Terbium (Tb) is a metal, with no band gap.

Terbium dodecaboride has no band gap: it is a metal.

Take the band gap of KTbSe4 to be approximately 1.65 eV.

What is the band gap of SrTb2S4? It is 2.88 eV.